CaAs3
Band gap: 0.17 eV

CaAu5
Band gap: 0 eV

Ca4Bi6O13
Band gap: 2.82 eV

RbCaF3
Band gap: 10.9 eV